Gd2SO2
Band gap: 4.6 eV

Y2GdSbO7
Band gap: 2.44 eV

Gd2SeO2
Band gap: 3.6 eV

BiGdO3
Band gap: 2.25 eV

Gd4Sb3
Band gap: 0 eV

Gd3Ga3Al2O12
Band gap: 5.96 eV